Consider Pb₂Se₂O₇, which has a band gap of about 3.49 eV. LuMnO₃ has a 1.1 eV band gap. Gd₂MoO₆'s band gap is 3.28 eV. The valence and conduction bands of Cd₂Os₂O₇ are separated by 0.08 eV.